What is the energy gap of CaPd2Ge2? It has none, as it is a metal. Consider Cu0.65Ga0.615Ge0.375S2, which has an energy gap of 2.36 eV.